Consider CaGa2S4, which has an energy gap of 4.2 eV.

LiGa2Ir is a metal (E_g = 0 eV).

E_g(Al0.8Ga0.2Sb) = 1.49 eV.

CdGa4Sb4Te has an energy gap of 0.8 eV.

FeGa2.724Al0.276 is a narrow-gap material with an energy gap of approximately 0.42 eV.

For Fe3C, the energy gap is zero.